What is the gap of Y3Os8B6? It has none, as it is a metal. OsNb3 is metallic, so its gap is 0 eV.